Measured properties

## InAgS2 (I-42d, 870 K): Upper bound on the solid solubility of CdS in low-temperature (chalcopyrite) AgInS2 at 870 K: less than 2 mol% CdS dissolves along the AgInS2-CdS join, on which Cd replaces Ag and In in equal numbers
Measured results
value: 2 mol% CdS